| Crystal | Band-gap energy (eV) |
|---|---|
| CrFeO3 | 1.67 |
| CuBi(WO4)2 | 1.8 |
| SrPd3O4 | 0.22 |
| monostrontium ruthenate | 0 |
| NaLa(WO4)2 | 4.07 |
| Pb5(VO4)3Cl | 2.99 |
| lithium manganate | 1.2 |
| ZnBi2O6 | 1.8 |
| rubidium metavanadate (RbVO3) | 3.1 |
| RbNdTa2O7 | 4.54 |